LiEuPSe4 possesses a band gap of around 2.0 eV. Li2Pd3B is a metallic conductor, and has no band gap. The conduction band of LiGe2N3 lies 4.16 eV above its valence band. LiLu(MoO4)2 has a band gap of 3.58 eV.